| Material | Eg (eV) |
|---|---|
| Sr2Ni0.8Zn0.2TeO6 | 3.76 |
| KClO4 | 6.0 |
| CuTaO3 | 2.23 |
| EuNbO4 | 4.73 |
| CeTi2O6 | 2.7 |
| CsTaWO6 | 3.5 |
| AgIO3 | 3.4 |
| Lu2NiMnO6 | 1.56 |
| NaH3(SeO3)2 | 4.95 |
| RbOs2O6 | 0 |